Zirconium diiodide (ZrI2) has a 0.1 eV band gap.

What is the band gap of bismuth monoiodide? It is 0.14 eV.

For scandium(III) iodate (Sc(IO3)3), the band gap is 4.52 eV.

The valence and conduction bands of AuTeI are separated by around 0.9 eV.